Some typical values of the bandgap are 3.91 eV for CsPb2Cl1.77Br3.23, 2.03 eV for Hg2TeBr3, 2.36 eV for CsPbBr2.7Cl0.3, 5.7 eV for SrIBr, 3.14 eV for Rb2SnBr3Cl3 and 2.72 eV for CdSnSBr2.